How wide is the band gap in CdYb2S4? It's around 2.5 eV. YbNbO4 is a wide-gap material. Its band gap is approximately 4.9 eV. GePtYb is metallic, so its band gap is 0 eV. It takes around 3.66 eV to lift an electron across the band gap of Lu0.5Yb0.5VO4. MgYb2S4 is characterized by a band gap of about 2.5 eV. YbAlO3 is characterized by a band gap of around 5.0 eV.